| compound | value [K], measured |
|---|---|
| LaGaO3 (R-3c, powder): Temperature of the orthorhombic (Pnma) to rhombohedral (R-3c) transition with 2% of La replaced by Eu, raised from about 418 K in pure LaGaO3 (DSC value in the paper's results section; its conclusion gives 570 K instead) | 511 |
| SrFeO3 (Pm-3m): Spin-glass transition temperature with two thirds of the Fe in SrFeO3 replaced by Mn (cubic, oxygen-deficient sample) | 5 |